Values from experiment

Measurements on HgCl2 (Pnma) yield a unit cell of a = 12.73 Å, b = 5.96 Å, c = 4.42 Å, 28.0 Å³ per atom.
Measurements on NaCo(CO)4 (Pbcm) yield a unit cell of a = 5.53 Å, b = 13.74 Å, c = 9.21 Å.
By experiment, one obtains for HoGa4Ni (Cmcm) a unit cell of a = 4.05 Å, b = 15.16 Å, c = 6.54 Å, 16.8 Å³ per atom.
By experiment, one obtains for Ce2Ga12Cu (P4/nbm, 90 K) a unit cell of a = 6.09 Å, c = 15.35 Å, 19.0 Å³ per atom.
Measurements on CeRhSn (P-62m) yield a unit cell of a = 7.45 Å, c = 4.08 Å.
By experiment, one obtains for NaGa(SO4)2 (C2/m, powder) a unit cell of a = 7.91 Å, b = 5.09 Å, c = 7.14 Å.
By experiment, one obtains for Ba2CoAg2Se2O2 (I4/mmm, 298 K) a unit cell of a = 4.22 Å, c = 20.04 Å, 19.9 Å³ per atom.
Measurements on C7H13Cl2N (P212121, 293 K) yield a unit cell of a = 8.31 Å, b = 9.49 Å, c = 11.61 Å, 10.0 Å³ per atom.
By experiment, one obtains for Al5C3N (P63/mmc) a unit cell of a = 3.28 Å, c = 21.6 Å.
By experiment, one obtains for Na2BeSi2O6 (Fddd) a unit cell of a = 6.87 Å, b = 21.1 Å, c = 21.1 Å, 11.6 Å³ per atom.
Measurements on CH7N7O4 (P-1, 293 K) yield a unit cell of c = 8.25 Å.
Measurements on LaCrO3 (Pnma) yield a unit cell of a = 5.48 Å, b = 7.76 Å, c = 5.52 Å.